Laboratory data

Experiments find that TaFeSb (F-43m, polycrystal, 295 K) has a thermal conductivity of 8.8 W/(m K). Experiments find that VO2 (P21/c, nanostructure, 432 nm, along a, 340 K) has a thermal conductivity of 5.8 W/(m K). Experiment gives Ca5P3O12F (P63/m, 295 K) a thermal conductivity of 2 W/(m K). Experiments find that Cu0.4Ag0.6InTe2 (I-42d, subtracted, 295 K) has a thermal conductivity of 1.58 W/(m K). Experiment gives Cu0.75Ag0.2InTe2 (I-42d, 295 K) a thermal conductivity of 1.95 W/(m K). Experiments find that SrTiO3 (Pm-3m, 300 K) has a thermal conductivity of 10.91 W/(m K). Experiment gives Pb0.1Sn0.9Se0.1Te0.9 (Fm-3m, subtracted, 295 K) a thermal conductivity of 1.14 W/(m K). Experiment gives Pb0.1Sn0.9Te0.1Se0.9 (Pnma, subtracted, 295 K) a thermal conductivity of 0.6 W/(m K).